Experimental results

formula & method & value [meV] \\
\hline
GaP (F-43m, film, 295 K): Valence-band spin-orbit splitting at room temperature with 1.3% of the P replaced by Bi (approximate), up from 80 meV in pure GaP & experiment & 360 \\
Ba3V2O8 (R-3m, powder): Spin gap (lowest singlet-to-triplet magnetic excitation, not a band gap) of antiferromagnetically coupled Cr5+ (S=1/2) pairs in Ba3V2O8 with 47% of the V replaced by Cr; the singlet lies lower, and the gap equals that of Ba3Cr2O8 within resolution & experiment & 1.3 \\
InP (F-43m): Binding energy of the Hg acceptor in InP: its level lies this far above the valence-band maximum (optical activation energy, dilute doping) & experiment & 98 \\
Ga2O3 (C2/m, film): Ionisation energy of the Si donor in beta-Ga2O3 (depth of its level below the conduction band minimum), with impurity-band conduction separated out, in a film with 7.8e17 electrons per cm3 at 300 K & experiment & 33.7 \\